Table 1. Band gap of some solids
Material	$E_g$ (eV)
ThAsSe	0
SrLa4Ti4O15	3.82